GaN possesses a band gap of 3.4 eV.

The band gap of Ga1.04In0.96P2 is 1.9 eV.

Sr₂GeGa₂S₆O has a 3.15 eV band gap.

For Mo₈Ga₄₁, the band gap is zero.